| Compound | Eg (eV) |
|---|---|
| Ba3In2O5Cu2S0.5Se1.5 | 1.44 |
| Ba2ZnTeO6 | 3.52 |